Some typical values of the band gap are 2.2 eV for mercuric oxide, 2.7 eV for Bi0.5Y0.5VO4, 3.4 eV for sodium niobium oxide (NaNbO3), 3.17 eV for CuAl0.75Ga0.25O2, 4.05 eV for Mg(SbO3)2 and 2.85 eV for Bi2O3 (α).